NiHf2
Bandgap: 0 eV

Hf0.75Nb0.25
Bandgap: 0 eV

RbHfCuSe3
Bandgap: 1.2 eV

HfMo2
Bandgap: 0 eV

Hf3Co(CuS4)2
Bandgap: 0.22 eV

HfS1.36Se0.64
Bandgap: 1.66 eV